V3Sb is a metallic conductor, and has no band gap. Na3Sb possesses a band gap of 1.1 eV. GaAs0.25Sb0.75 has a band gap of about 0.68 eV. The band gap of Mg3Sb1.4Bi0.6 is 0.27 eV. Ti3Sb has a band gap of 0 eV. It is a metal. Yb(MnSb)2 is known to have a band gap of approximately 0.4 eV.